Zr3Pb is a metal, with no band gap.

BaHf0.057Zr0.943S3 is known to have a band gap of about 1.87 eV.

For NaZrCuS3, E_g = 1.4 eV.

OsSiZr is a metal (E_g = 0 eV).

ZrI2 is a narrow-gap material with a band gap of 0.1 eV.

For Zr3Al, the band gap is zero.